The forbidden gap in LiCl amounts to around 9.4 eV.

RbZn2BO3Cl2 is characterized by a forbidden gap of 6.26 eV.

CuSe2Cl is characterized by a forbidden gap of about 1.45 eV.

With a forbidden gap of about 0.85 eV, Gd2Cl3 is a semiconductor.